| Compound | Bandgap (eV) |
|---|---|
| samarium dititanate | 3.5 |
| RbPbCO₃F | 4.1 |
| Sr₂NiTeO₆ | 3.71 |
| Ti0.997V0.003O2 | 3.16 |
| Ce₄Se₃O₄ | 1.69 |
| PrMnO₃ | 1.0 |